Measured properties

CuH8C6SN2O4 (Pbcn, 293 K) | experimental | unit cell a = 7.09 Å, b = 7.21 Å, c = 16.43 Å, 9.5 Å³ per atom
H7C6SN (P21/c, 295 K) | experimental | unit cell 10.8 Å³ per atom
LiInO2 (I41/amd) | experimental | unit cell a = 4.31 Å, c = 9.34 Å
Cd3P2O8 (Cmce) | experimental | unit cell a = 15.65 Å, b = 11.07 Å, c = 7.56 Å, 12.6 Å³ per atom
NaCa2Si3HO9 (P-1) | experimental | unit cell 12.0 Å³ per atom
LiCoO2 (R-3m, powder, layered rhombohedral R-3m, hexagonal setting, 300 K) | experimental | unit cell a = 2.81 Å, c = 14.05 Å
Ag4HgGe2S7 (Cc) | experimental | unit cell 22.3 Å³ per atom
Sr0.36Ca0.64Al2Ge2 (P-3m1, 200 K) | experimental | unit cell a = 4.19 Å, c = 7.28 Å
BaCuTeF (P4/nmm) | experimental | unit cell a = 4.43 Å, c = 9.37 Å
MnSb2F12 (P-1) | experimental | unit cell 14.4 Å³ per atom
Sr7Mn4O12 (P21/c) | experimental | unit cell 14.7 Å³ per atom
Np3S5 (Pnma, 100 K) | experimental | unit cell a = 11.74 Å, b = 8.05 Å, c = 7.41 Å, 21.9 Å³ per atom
Au0.51Pd0.508Sn0.982 (P63/mmc) | experimental | unit cell a = 4.15 Å, c = 5.57 Å
H4NClO (P21/c, 100 K) | experimental | unit cell 9.6 Å³ per atom
EuScO3 (Pnma) | experimental | unit cell a = 5.75 Å, b = 7.95 Å, c = 5.5 Å, 12.6 Å³ per atom
Al2SiO5 (Pnma, 298 K) | experimental | unit cell a = 7.68 Å, b = 5.78 Å, c = 7.49 Å, 10.4 Å³ per atom
NaCl (Fm-3m, 298 K) | experimental | unit cell a = 5.64 Å
La0.5Sr0.475Ca0.025FeO3 (R-3c) | experimental | unit cell a = 5.5 Å, c = 13.45 Å
BiH10C6I5N2 (P21, 293 K) | experimental | unit cell 18.3 Å³ per atom
C6HO4N2Cl3 (P21/c, 100 K) | experimental | unit cell 14.2 Å³ per atom
CaZrSi2O7 (C2) | experimental | unit cell a = 6.85 Å
MgPH16NO10 (Pmn21) | experimental | unit cell a = 6.96 Å, b = 6.14 Å, c = 11.22 Å, 8.3 Å³ per atom
Tl2CdSiTe4 (I-42m, powder) | experimental | unit cell a = 8.41 Å, c = 7.03 Å
RhF4 (Fdd2, powder) | experimental | unit cell c = 5.63 Å